AgGa0.5In0.5Se2
Forbidden gap: 1.4 eV

AgIn2
Forbidden gap: 0 eV